For Pb3Yb, the bandgap is zero.

YbS is a semiconductor with a bandgap of 1.0 eV.

It takes 2.38 eV to lift an electron across the bandgap of Yb2S3.

For YbNi2B2C, the bandgap is zero.

YbRh2Si2 is a metal, with no bandgap.

Ge2Pd2Yb has a bandgap of 0 eV. It is a metal.